| Compound | Energy gap (eV) |
|---|---|
| Ba2ZnS3 | 3.18 |
| Li2CoSnS4 | 2.42 |
| Cu2CdGeS0.8Se3.2 | 1.45 |
| Gd2S3 | 2.55 |
| Sr2CdGe2OS6 | 3.13 |
| Hg3S2I2 | 2.25 |
| Ti5S | 0 |
| Cs2HgSn3S8 | 2.72 |
| SrEr2S4 | 3.54 |
| Sr3Sc2Cu2S2O5 | 3.14 |